Measurements on SnSe0.994Cl0.006 (Pnma) yield a unit cell of a = 11.542 Å, b = 4.191 Å, c = 4.386 Å.